Table 9. Bandgap of some solids
Material	Eg (eV)
CoTeO4	2.42
CaIrO3	0.34
YBa2Cu3O6	1.7
Ba2Mn2Sb2O	0.59
TmVO4	3.7
PrFeO3	1.99
TbO2	2.0
BiRhO3	1.3
Mg2SiO4	8.7
C30H38N2O2S2	2.52